Band gap
- lutetium dodecaboride: 0 eV
- LuRhO3: 2.2 eV
- CoLu3: 0 eV
- LuPd2Sn: 0 eV